| Material | $E_g$ (eV) |
|---|---|
| Ti₄O₇ | 0.25 |
| BaTi₂O₅ | 3.4 |
| Nb0.1Ti0.9 | 0 |
| K₂Ti₆O₁₃ | 3.5 |